Band gap
- Mg0.27Zn0.73O: 3.92 eV
- CeV₂BiO₈: 1.69 eV
- Cd₃Se₃O₁₀: 4.39 eV
- Cs₂LiVO₄: 3.7 eV